Some typical values of the band gap are 2.9 eV for InSbMoO6, 2.73 eV for InGaS3, 0 eV for U2Pt2In and 4.36 eV for Ga1.8In0.2O3.